Laboratory data

InSb (F-43m, film, 83 K): Decrease of the band gap (photoluminescence peak) of InSb at 83 K per 1% of Sb atoms replaced by Bi, for 0.8 to 1.5% Bi measured by Rutherford backscattering (approximate; positive means the gap narrows) by measurement -> value 29 meV per % Bi